Table 5. Band gap of some solids
Material	$E_g$ (eV)
Na0.3K0.7Ag2PS4	2.89
Ga2S3	2.84
NdS	0
MgYb2S4	2.5